ZnYb2S4 is a semiconductor with a band gap of 2.5 eV.

For YbZnSn, the band gap is zero.